Band gap
- TlFeTe2: 0.42 eV
- YIG: 2.8 eV
- La(FeP)2: 0 eV
- GdFe2BiO6: 1.8 eV
- LuFeO3: 2.06 eV
- iron tetraphosphide (FeP4): 0.32 eV
- FeAgO2: 1.82 eV
- In2FeS4: 1.38 eV
- Y2Fe14B: 0 eV
- Al2(FeSi)3: 0.18 eV